C10H4N4S4 possesses a band gap of about 2.61 eV.

Take the band gap of LiSi2N3 to be approximately 6.4 eV.

Ca2Si5N8 is a wide-gap material with a band gap of 4.96 eV.

The accepted value for the band gap of Zn2PN3 is about 3.7 eV.

GaN's band gap is around 3.4 eV.

How wide is the band gap in MnSiN2? It's around 3.5 eV.